Cd0.95Mn0.05Te is a semiconductor whose bandgap is 1.66 eV.

What is the bandgap of CaMnBi₂? It has none, as it is a metal.

UMn₂Ge₂ has a bandgap of 0 eV. It is a metal.

Going from Ca0.95Mn0.05MoO4 to NaMnPO₄, the bandgap rises from 3.76 eV to 5.18 eV.

It takes 3.4 eV to lift an electron across the bandgap of MnCN₂.

The bandgap of Mn₂CoGa is 0 eV, as it is metallic.

For Li₂MnSn₃S₈, the bandgap is 1.28 eV.

Cd0.89Mn0.11Te (Eg = 1.75 eV) is a semiconductor.

The bandgap of MnO₂ (β) is 0.26 eV.